| composition | unit cell, experimental |
|---|---|
| EuAg4In8 (I4/mmm, 296 K) | a = 9.79 Å, c = 5.75 Å |
| Ag2ZrF2(SeO3)2 (Cmce, 295 K) | b = 31.45 Å |
| SrBiAu (P63/mmc, 295 K) | a = 4.79 Å, c = 8.67 Å |
| BaLi2Si (Pmmn) | a = 4.74 Å, b = 6.75 Å, c = 6.25 Å, 25.0 Å³ per atom |
| EuAuSb (P63/mmc) | c = 8.49 Å |
| CuH6C3O3 (C2/c, 173 K) | 9.6 Å³ per atom |
| EuC3O5N9H10 (Fmm2, 296 K) | a = 6.74 Å, b = 11.33 Å, c = 14.28 Å, 9.7 Å³ per atom |
| Ti3O5 (C2/c, 300 K) | 10.7 Å³ per atom |
| InFeBr3 (Pnma) | a = 9.35 Å, b = 3.94 Å, c = 15.14 Å |
| Sr2NiO2Cl2 (I4/mmm, powder, 295 K) | c = 15.09 Å |
| Cs6GaSb3 (P21/m) | 44.0 Å³ per atom |
| ZrC (Fm-3m) | a = 4.76 Å, 13.5 Å³ per atom |
| SiP2 (Pa-3) | a = 5.68 Å, 15.3 Å³ per atom |
| C24H15BF4O8S8 (P-1, 240 K) | a = 7.22 Å, b = 9.75 Å, c = 10.89 Å |
| CoCrCu0.5FeNi2 (Fm-3m, fcc solid solution (A1)) | a = 3.58 Å |
| In0.912Pd1.948Cu1.14 (I4/mmm) | a = 4.08 Å, c = 7.22 Å |
| Ce3Ni2B2N3 (I4/mmm, powder, 295 K) | a = 3.57 Å, c = 20.25 Å |
| Sn2S3 (Pnma) | a = 8.88 Å, b = 3.75 Å, c = 14.02 Å |
| TiNi1.024Sn (F-43m) | a = 5.93 Å |
| PrCd3P3 (P63/mmc) | a = 4.26 Å, c = 20.91 Å |
| TmI3 (R-3, powder) | a = 7.42 Å |
| La1.90Sr0.10CuO4 (I4/mmm) | a = 3.79 Å, c = 13.26 Å |
| C6H6NTe (P-1, 93 K) | 11.6 Å³ per atom |
| MnPd3 (I4/mmm) | a = 3.91 Å, c = 15.5 Å, 14.8 Å³ per atom |
| LaCo2B2 (I4/mmm, powder) | a = 3.62 Å, c = 10.21 Å |
| Sr2TaInO6 (Fm-3m) | a = 8.21 Å, 13.8 Å³ per atom |
| WP2 (C2/m, alpha, monoclinic OsGe2-type) | a = 8.49 Å, b = 3.16 Å, c = 7.46 Å |
| SrMgH4 (Cmc21, powder, 295 K) | a = 3.97 Å, b = 13.69 Å, c = 5.58 Å |
| ReTe8Cl6 (C2/c) | 31.2 Å³ per atom |
| C10H12N2 (Cc, 100 K) | a = 5.11 Å, b = 16.4 Å, c = 10.17 Å |
| VCl3 (R-3) | a = 6.01 Å, c = 17.34 Å, 22.6 Å³ per atom |
| C9H7Cl2NO3 (P-1, 296 K) | 11.4 Å³ per atom |